{"formula": "YbSiPd2 (Pnma, 298 K)", "source": "experimental", "unit cell": "a = 7.178 Å, b = 6.934 Å, c = 5.441 Å, 16.92 Å³ per atom"}
{"formula": "Nb2PS10 (P21212, 293 K)", "source": "experimental", "unit cell": "a = 12.95 Å, b = 13.739 Å, c = 7.211 Å, 24.67 Å³ per atom"}